| Crystal | Eg (eV) |
|---|---|
| PbBi4Te7 | 0.2 |
| Cs3Sb1.86Bi0.14Cl9 | 2.88 |